LaBiFe₂O₆
Band gap: 2.17 eV

NaBiMoWO₈
Band gap: 3.24 eV